| Material | E_g (eV) |
|---|---|
| Lu2SO2 | 4.48 |
| Pb0.4Ca0.3Sr0.3MoO4 | 3.4 |
| BiOBr0.625I0.375 | 1.84 |
| Al0.2Ga1.8O3 | 4.79 |